Table 2. Band gap of some solids
Material	$E_g$ (eV)
Cs₂LiYCl₆	7.5
Li₃GaN₂	4.15
Li₃PO₄	8.0
Li₂Co(WO₄)₂	2.96